How wide is the gap in CsGaS3? It's about 2.78 eV. Boron thiophosphate (BPS4) is characterized by a gap of 3.3 eV. MnTa4S8 is a metal ($E_g$ = 0 eV). The conduction band of iron germanium sulfide (Fe2GeS4) lies about 1.36 eV above its valence band.